Laboratory data

LaOF (R-3m, powder): Increase in volume per formula unit when rhombohedral R-3m LaOF turns on heating into the cubic fluorite-type form (cubic minus rhombohedral, at the transition; F-43m anion order not established). One value, +/- 0.04 A^3, was found to hold for all the ROF studied (R = Y, La, Nd, Sm-Er) by measurement -> value 0.37 A^3 per formula unit
YVO4 (I41/amd, powder): Volume per formula unit of Y0.98Bi0.02VO4, the Sc-free reference of a series in which Sc replaces Y by measurement -> value 79.9 A^3 per formula unit
YVO4 (I41/amd, powder): Volume per formula unit with Sc on 15% of the Y sites, in YVO4 that also has 2% Bi (down from 79.9 A^3 without Sc) by measurement -> value 78.6 A^3 per formula unit
CdO (Fm-3m, 295 K): Volume per formula unit of CsCl-type (B2, Pm-3m) CdO, extrapolated to zero pressure from diffraction data at 102-176 GPa; smaller than the 26.05 A^3 of rocksalt CdO, also compressed without a pressure medium by measurement -> value 23.31 A^3 per formula unit
Bi2Pt (P31m): Volume per PtBi2 formula unit in the cubic pyrite-type Pa-3 structure, taken in place of the trigonal P31m structure; the value itself, not a difference by measurement -> value 75.06 A^3 per formula unit